Ga0.6In0.4As
Band gap: 0.9 eV

CuAl0.5Ga0.5O2
Band gap: 2.84 eV